Values from experiment

- Ag (Fm-3m, 295 K): Electrical resistance of silver at a nominal pressure of 5.87 GPa (Bridgman's 1952 pressure scale) divided by its zero-pressure resistance; below 1 means compression lowers it; resistance, not corrected for the sample's change of size: value (experimental) 0.846 1 (ratio R/R0)
- Ag (Fm-3m, 295 K): Electrical resistance of silver at a nominal pressure of 7.82 GPa (Bridgman's 1952 pressure scale) divided by its zero-pressure resistance; below 1 means compression lowers it; resistance, not corrected for the sample's change of size: value (experimental) 0.819 1 (ratio R/R0)